Values from experiment

- Pb2OF2 (P42/nmc): unit cell (lab-measured) a = 8.155 Å, c = 5.722 Å, 19.02 Å³ per atom
- Au (Fm-3m, nanostructure): unit cell (lab-measured) a = 4.07 Å